| Crystal | $E_g$ (eV) |
|---|---|
| RuSb2Te | 1.2 |
| Pd1.5Te2 | 0 |
| Se0.5Te0.5 | 0.75 |
| Ag8GeTe6 | 0.43 |
| PbBi0.4Sb1.6Te4 | 0.16 |
| Si2Sb2Te5 | 0.62 |